Zirconium nickel tin (ZrNiSn) (Eg = 0.46 eV) is a narrow-gap material.

What is the band gap of La3Ni2B2N3? It has none, as it is a metal.

The band gap of CdCNi3 is 0 eV, as it is metallic.

EuNiGe3 is a metal, with no band gap.